Pu0.9764Ga0.0236 (Fm-3m, 299.9 K) was studied experimentally, and its shear modulus equals 16.39 GPa.

ZrN0.935 (Fm-3m) was studied experimentally, and its shear modulus equals 176 GPa.

V15Pt (Im-3m) was studied experimentally, and its shear modulus equals 61.7 GPa.

NdPO4 (P21/c, polycrystal) was studied experimentally, and its shear modulus equals 63 GPa.